Some typical values of the band gap are 2.59 eV for Bi4MoWO12, 3.52 eV for Ba2ZnTeO6, 8.9 eV for Be3Al2Si6O18, 2.2 eV for HgO, 2.4 eV for TaON (P21/c), 3.7 eV for SbTaO4, 2.96 eV for V2Zn3O8, 4.6 eV for Ba2YTaO6, 3.02 eV for Bi4B2O9 and 4.7 eV for Y2O2S.